Another example is LaS₃Y, with a band gap of around 2.0 eV.

LaIr₅ has no band gap: it is a metal.

For LaMg, the band gap is zero.

LaRh₃Si₂ is a metal (Eg = 0 eV).